How wide is the gap in U3Bi4Ni3? It's about 0.1 eV.

For UCo2, the gap is zero.

UAs2 has no gap: it is a metal.

UAu2Si2 is a metallic conductor, and has no gap.